It takes approximately 1.73 eV to lift an electron across the energy gap of HfS1.6Se0.4.

BaHf0.54Zr0.46S3 has a wider energy gap (1.94 eV) than hafnium(IV) selenide (HfSe₂) (1.13 eV).

HfZn₂ is a metallic conductor, and has no energy gap.